Ba0.928Ca0.072Si2 possesses a bandgap of about 1.17 eV. CaBi3 has a bandgap of 0 eV. It is a metal.